Experimental results

According to lab measurements, EuCu2Sb2 (P4/nmm, of the Eu moments, by Mössbauer spectroscopy, for Eu) has a Néel temperature of 5.1 K.
According to lab measurements, EuInPd (Pnma, by magnetic susceptibility) has a Néel temperature of 13 K.